Table 2. Band gap of some solids
Material	Eg (eV)
Mn₂Ga₂S₅	1.58
ZnS0.5Te0.5	2.36
CeErS₃	1.3
SnS1.76Se0.24	1.95
Cu0.59Ga0.575Ge0.42S2	2.41
LaOBiS₂	1.0
Na₈Sn₂(Ge₂S₆)₂	2.06
PbGa₂S₄	2.38
CrSbS₃	0.9
Ir₆In₃₂S₂₁	1.48